How wide is the bandgap in lithium zinc nitride? It's approximately 1.98 eV.

Hafnium nitride (HfN) has a bandgap of 0 eV. It is a metal.

SrLiAl₃N₄ is a wide-gap material with a bandgap of 4.7 eV.

Magnesium nitride has a 2.8 eV bandgap.